Another example is Sb₂PbO₆, with a forbidden gap of approximately 3.54 eV. Take the forbidden gap of chromium antimony triselenide (CrSbSe₃) to be 0.7 eV. The forbidden gap of FeSb₂Te is 0.27 eV. RbHgSbSe₃ has a forbidden gap of 1.75 eV.